composition	unit cell (experimental)
YFe1.9Ni0.1Si2 (I4/mmm)	a = 3.92 Å, c = 9.912 Å
CdH10C4N2Cl4F6 (C2/c, 293 K)	12.88 Å³ per atom
CoIn2 (Fddd, 295 K)	a = 5.3 Å, b = 9.405 Å, c = 17.858 Å
Ba1.75Sr0.25ZnWO6 (Fm-3m)	a = 8.101 Å
MgMoN2 (P63/mmc, powder)	a = 2.924 Å
Ce3Co29Si4B10 (P4/nmm)	a = 11.206 Å, c = 7.864 Å, 10.73 Å³ per atom
SrTiO3 (Pm-3m)	a = 3.905 Å, 11.91 Å³ per atom
CuInS0.7Se1.3 (I-42d, nanostructure)	a = 5.71 Å, c = 11.4 Å
LaCu4P3 (P4/nmm, 90 K)	a = 5.788 Å, c = 7.353 Å, 15.40 Å³ per atom
Ca3Ru2O7 (Cmc21, orthorhombic double-layered perovskite (Ruddlesden-Popper n=2), b, setting, 4.5 K)	b = 5.522 Å
Ta2PdS6 (C2/m)	19.25 Å³ per atom
Hf2Ge (I4/mcm, polycrystal)	c = 5.296 Å
VZn3 (Pm-3m)	a = 3.848 Å, 14.24 Å³ per atom
Nb2Mn3Ga (P63/mmc)	c = 8.076 Å
NpRh3 (Pm-3m, powder)	a = 4.034 Å
Ce0.5Sm0.5O1.75 (Ia-3, hybrid fluorite/C-type superstructure)	a = 10.915 Å
Ti6O11 (C2/m)	11.48 Å³ per atom
MnCr2O4 (Fd-3m, powder, 298 K)	a = 8.435 Å
Ca0.95Dy0.05Ti0.95Al0.05SiO5 (C2/c)	c = 7.028 Å
Gd3P4Pd7 (C2/m, 293 K)	16.67 Å³ per atom
KFeS2 (C2/c, powder)	a = 7.092 Å, b = 11.348 Å, c = 5.398 Å
ScMn6Ge6 (P6/mmm)	a = 5.161 Å, c = 8.076 Å, 14.33 Å³ per atom
Bi2Se3O10 (C2/c, 173 K)	c = 8.044 Å
Fe3O4 (Fd-3m, 298 K)	a = 8.405 Å, 10.60 Å³ per atom
C13H5N2 (P-1, 100 K)	12.45 Å³ per atom
YRhIn5 (P4/mmm)	a = 4.601 Å
C12H17NO6 (P1, 298 K)	8.89 Å³ per atom
N2H8PO3F (Pna21, 252 K)	a = 7.929 Å, b = 11.34 Å, c = 6.024 Å, 9.03 Å³ per atom
Li2Sm5Sn7 (P212121, 200 K)	a = 6.167 Å, b = 13.556 Å, c = 17.141 Å, 25.59 Å³ per atom
Cr2ReO6 (P42/mnm, powder)	c = 8.893 Å
HfGeO4 (I41/a)	a = 4.862 Å, c = 10.497 Å
C7H5NO (P-1, 174 K)	10.98 Å³ per atom